Bandgap
- TlErP2Se6: 2.13 eV
- EuErCuSe3: 1.79 eV
- Eu(CdSb)2: 0.52 eV
- Eu3Ag2Ge2Se8: 2.0 eV
- EuV2BiO8: 2.64 eV
- CsEuAsS3: 2.0 eV